BaSr₂Sc₂Cu₂S₂O₅ has a band gap of around 3.21 eV. Cu₂Sb is a metal ($E_g$ = 0 eV). CuSbS₂ is a semiconductor whose band gap is about 1.5 eV. Going from Cu₂Sn₃S₇ to Cu2ZnSn0.5Si0.5S4, the band gap rises from 0.93 eV to 1.7 eV. CuLaPbS₃ is a semiconductor. Its band gap is around 1.5 eV. Cu1.92Zn0.98Ge0.18Si0.85Se4 is a semiconductor whose band gap is about 1.95 eV. Cu0.675Ga0.62Ge0.365S2 is a semiconductor with a band gap of 2.24 eV. The band gap of Cu₂EuGeSe₄ (1.74 eV) is narrower than that of Cu₂EuGeS₄ (2.32 eV).